For HfSi2, the bandgap is zero. CrSiTe3 and Cu2ZnSn0.8Si0.2Se4 have bandgaps of 0.4 and 1.3 eV, respectively. Ir3Si5Y2 is a metallic conductor, and has no bandgap. Take the bandgap of Ba3SiO to be 0.62 eV. FeSi2 has a 0.85 eV bandgap. What is the bandgap of PdSi? It has none, as it is a metal. CeRu3Si2 is metallic, so its bandgap is 0 eV. $E_g$(Ba0.35Sr0.65Si2) = 1.15 eV. What is the bandgap of CaIrSi3? It has none, as it is a metal.